LaCu₅ is a metal (E_g = 0 eV). Fe₂Ge₂La is a metal, with no bandgap. For LaMg, the bandgap is zero. The bandgap of LaPtBN is 0 eV, as it is metallic.